| Material | Band gap (eV) |
|---|---|
| CsSc(SeO₃)₂ | 5.2 |
| Sc₂Se₃ | 2.13 |
| ZnGa₂Se₄ | 2.2 |
| TlErP₂Se₆ | 2.13 |
| Gd1.05Sc0.95Se3 | 1.2 |
| Nd₄Se₃O₄ | 1.87 |
| Cu2CdGeS3.2Se0.8 | 1.88 |
| Cu₂OSeO₃ | 2.5 |
| GeS0.46Se0.54 | 1.36 |
| Cs₂CdGe₃Se₈ | 2.49 |